Bandgap
- TmVO4: 3.7 eV
- V3Si: 0 eV
- Bi0.5Y0.5VO4: 2.7 eV
- V2O5: 2.24 eV
- LaVO4: 3.5 eV
- Zn3Pb3TeV2O14: 3.68 eV
- NaV2O5: 0.9 eV
- KVO3: 3.1 eV
- V5O9: 0.2 eV
- VO2: 0.65 eV